Consider Tl₂Ge₂Se₅, which has a band gap of 2.0 eV. For thallium gallium disulfide, the band gap is 2.45 eV. It takes approximately 1.21 eV to lift an electron across the band gap of thallium indium diselenide. How wide is the band gap in TlBiP₂S₆? It's about 1.81 eV. The band gap in Tl₂SiSe₃ amounts to approximately 2.1 eV. The conduction band of Tl₂SnS₃ lies approximately 1.44 eV above its valence band. For TlNi₂S₂, the band gap is zero. CaTl₃ has no band gap: it is a metal. Take the band gap of thallium arsenic selenide (Tl₃AsSe₃) to be 1.3 eV. What is the band gap of Tl₂Mo₆Se₆? It has none, as it is a metal.